Magnesium tin nitride (MgSnN2) and Na4MgGe2Se6 have band gaps of 2.3 and 2.53 eV, respectively.

How wide is the band gap in Eu(MgBi)2? It's approximately 0.3 eV.

Going from magnesium silicon arsenide (MgSiAs2) to Mg(SbO3)2, the band gap rises from 1.83 eV to 4.05 eV.

The band gap of magnesium diboride (MgB2) is 0 eV, as it is metallic.

Ba2Mg(BO2)6 is characterized by a band gap of around 6.97 eV.

Mg(ScS2)2 is a semiconductor whose band gap is approximately 3.0 eV.

Dimagnesium cobalt pentahydride (Mg2CoH5) is a semiconductor with a band gap of about 2.0 eV.

Ca0.98Mg0.02TiO3 is a wide-gap material. Its band gap is 3.44 eV.